DyMo6S8 has no band gap: it is a metal.

For TlMo6S8, the band gap is zero.

The accepted value for the band gap of rubidium molybdenyl iodate is approximately 3.1 eV.

For strontium magnesium molybdate (Sr2MgMoO6), the band gap is around 2.7 eV.

Mo2GaC is a metal (E_g = 0 eV).

What is the band gap of OsMo? It has none, as it is a metal.

Mo5Ge3 has a band gap of 0 eV. It is a metal.

For molybdenum diboride, the band gap is zero.

Consider LiLu(MoO4)2, which has a band gap of about 3.58 eV.

For MoC0.5B0.5, the band gap is zero.